Some typical values of the band gap are 1.42 eV for CuGaSnSe₄, 1.69 eV for In1.6Ga0.4HgSe4, 0 eV for Lu₂CoGa₈, 2.14 eV for Ga₂Sn₂S₅, 1.53 eV for Zn₃Ga₂Te₆, 3.4 eV for gallium nitride (GaN), 2.18 eV for Li₃GaP₂, 2.45 eV for thallium gallium disulfide (TlGaS₂), 2.65 eV for Zn0.51Ga0.49N0.49O0.51 and 0 eV for gallium.